The accepted value for the band gap of Rb3Na(MoO4)2 is 4.84 eV. $E_g$(Na2Zn2S3) = 3.6 eV. Na2BaSnS4 possesses a band gap of 3.27 eV. Na6CdS4 has a band gap of about 2.92 eV. NaNO2 has a wider band gap (3.14 eV) than NaCu2O2 (2.25 eV). $E_g$(Ca3N2) = 1.55 eV. With a band gap of 1.2 eV, LaWN3 is a semiconductor. Ca2ZnN2 is characterized by a band gap of 1.6 eV. For CH6BF4N3, $E_g$ = 6.42 eV.